Band gap
- SrLa₂Ti₃O₁₀: 3.14 eV
- LaFS0.81Se0.19: 2.53 eV
- LaNbO₄: 4.35 eV
- La₃GaS₅O: 2.3 eV
- LaBS₃: 3.18 eV
- LaSF: 2.8 eV